Measured properties

Measurements on Mg2.99Y0.01Sb2 (P-3m1) yield a unit cell of a = 4.56 Å, c = 7.23 Å.

By experiment, one obtains for BaAsAu (P63/mmc) a unit cell of a = 4.54 Å, c = 9.03 Å.

Measurements on Tl3AsS4 (Pnma) yield a unit cell of a = 8.89 Å, b = 10.86 Å, c = 9.08 Å, 27.4 Å³ per atom.

Measurements on C4H4FN3O (P21/c, 150 K) yield a unit cell of b = 9.52 Å.

By experiment, one obtains for CaCu3Ti4O12 (Im-3, powder, A-site ordered cubic perovskite) a unit cell of a = 7.39 Å.

By experiment, one obtains for Tl3SbS4 (P1) a unit cell of 27.7 Å³ per atom.

By experiment, one obtains for CePt3P (P4/nmm, powder, tetragonal antiperovskite, 300 K) a unit cell of a = 5.71 Å, c = 5.47 Å.

By experiment, one obtains for KDy(CO3)2 (C2/c) a unit cell of a = 8.54 Å, b = 9.49 Å, c = 6.95 Å.